The energy gap in NaOsO3 amounts to 0.1 eV. OsMo is a metallic conductor, and has no energy gap.